The bandgap is 1.72 eV for Cu2BaSnSe4 and 1.35 eV for HfS0.51Se1.49.